Gap
- Ni3S2: 0 eV
- HgSb4S8: 1.68 eV
- InGaS3: 2.73 eV
- BS: 3.1 eV
- Na8Pb2(Ge2S6)2: 2.43 eV
- Cu2Tl2SnS4: 1.4 eV
- Sr2ZnSn2OS6: 3.52 eV
- LiGaSiS4: 4.11 eV
- LiInS2: 3.57 eV
- CaS: 4.4 eV